Band gap
- CsDyZnS3: 3.84 eV
- CsCdCeSe3: 2.4 eV
- Cs2SnI5.28Cl0.72: 1.38 eV
- CsCdGdSe3: 2.6 eV